The gap in Ag2GeS3 amounts to 1.98 eV.

What is the gap of PbS3Ta? It has none, as it is a metal.

It takes about 2.0 eV to lift an electron across the gap of mercury thioindate (HgIn2S4).

Europium(II,III) sulfide (Eu3S4) is a semiconductor whose gap is 1.7 eV.

KYGeS4 has a wider gap (3.15 eV) than LiBa2InS4 (3.05 eV).